| Compound | Band gap (eV) |
|---|---|
| SmFe4P12 | 0 |
| NH4H2PO4 | 6.8 |
| CeCd3P3 | 0.75 |
| P2Pd3S8 | 2.12 |